| Compound | Energy gap (eV) |
|---|---|
| Ni0.5Zn0.5Fe2O4 | 2.02 |
| FeNiSb6 | 0.16 |
| LaNi4Cu | 0 |
| scandium nickel borocarbide (ScNi2B2C) | 0 |